MgTe
Band gap: 3.5 eV

MgB7
Band gap: 1.9 eV

Ca0.999Eu0.001MgSi2O6
Band gap: 7.9 eV

Mg3Sb2
Band gap: 0.82 eV